In the laboratory, LaNi9Si4 (I4/mcm, polycrystal) shows a unit cell of a = 7.868 Å, c = 11.467 Å.

According to lab measurements, SrLa2Al2O7 (I4/mmm) has a unit cell of a = 3.77 Å, c = 20.2 Å.

In the laboratory, Cu0.55Ga0.545Ge0.455S2 (I-42d) shows a unit cell of a = 5.315 Å, c = 10.114 Å.

According to lab measurements, K2PaF7 (C2/c, 100 K) has a unit cell of 15.15 Å³ per atom.

In the laboratory, Al6C3N2 (R3m) shows a unit cell of a = 3.248 Å, c = 40.03 Å, 11.08 Å³ per atom.

In the laboratory, SiH4CBr (Pbca, 195 K) shows a unit cell of a = 8.104 Å, b = 9.975 Å, c = 9.986 Å, 14.41 Å³ per atom.

In the laboratory, HoFeO3 (Pnma, orthorhombic perovskite (Pbnm), Pbnm setting, 300 K) shows a unit cell of b = 5.591 Å, c = 7.602 Å.

According to lab measurements, Ga2Cu (P4/mmm) has a unit cell of a = 2.83 Å, c = 5.839 Å, 15.59 Å³ per atom.